Laboratory data

Al4Bi2O9 (Pbam, powder): Slope dc/dx of the lattice constant c with the nominal fraction x of Al replaced by Ga in Bi2(GaxAl1-x)4O9, from a linear fit over x = 0 to 1 with intercept 5.6835 A (positive means expansion; Ga enters both the 4-fold and 6-fold sites, preferring the 4-fold) | lab-measured | value 0.202 A per unit x
Al4Bi2O9 (Pbam, powder): Slope db/dx of the lattice constant b with the nominal fraction x of Al replaced by Ga in Bi2(GaxAl1-x)4O9, from a linear fit over x = 0 to 1 with intercept 8.1036 A (positive means expansion; Ga enters both the 4-fold and 6-fold sites, preferring the 4-fold) | lab-measured | value 0.184 A per unit x
InCuSe2 (I-42d): Slope da/dx of the lattice constant a with the fraction x of In replaced by Ga in CuIn1-xGaxSe2, linear fit over x = 0 to 1 from a = 5.791 A at x = 0; negative means the lattice shrinks with Ga | lab-measured | value -0.168 A per unit x
HgTe (F-43m, 298 K): Slope da/dx of the cubic lattice constant of zinc-blende Hg1-xZnxTe with the fraction x of Hg replaced by Zn, at 298 K, from a linear relation starting at 6.461 A for HgTe; negative means the lattice shrinks as Zn is added (about 0.0036 A per 1% of Hg replaced) | lab-measured | value -0.36 A per unit x
CaF2 (Fm-3m, 293 K): Slope da/dx of the cubic lattice constant with the fraction x of Ca replaced by Y in Ca1-xYxF2+x (one extra F per Y), linear fit over x = 0 to 0.36; positive means the lattice expands | lab-measured | value 0.1999 A per unit x